| formula | value [Mo fraction x in Cr1-xMoxB2], experimental |
|---|---|
| B2Mo (P6/mmm, polycrystal): Approximate largest Mo fraction x that dissolves in the hexagonal Cr1-xMoxB2 solid solution when hot-pressed at 1900 degC (up from about 0.6 at 1600-1800 degC), so that about 20% or more of the Mo in MoB2 must be replaced by Cr to give the single solid solution | 0.8 |